Experimental results

By experiment, one obtains for SrF2 (Fm-3m, 300 K) an elastic constant C12 of 44.63 GPa.
By experiment, one obtains for PbTiO3 (P4mm, perovskite, 300 K) an elastic constant C12 of 97 GPa.
Measurements on TiO2 (P42/mnm) yield an elastic constant C12 of 177 GPa.
Measurements on W (Im-3m, 298 K) yield an elastic constant C12 of 204.6 GPa.
Measurements on AlSb (F-43m) yield an elastic constant C12 of 43.4 GPa.
By experiment, one obtains for Bi12TiO20 (I23, 295 K) an elastic constant C12 of 26 GPa.
By experiment, one obtains for Ni3Ge (Pm-3m) an elastic constant C12 of 143 GPa.
By experiment, one obtains for Zn4Si2H4O10 (Imm2, orthorhombic hemimorphite) an elastic constant C12 of 73.5 GPa.
Measurements on EuTe (Fm-3m, 77.6 K) yield an elastic constant C12 of 6.7 GPa.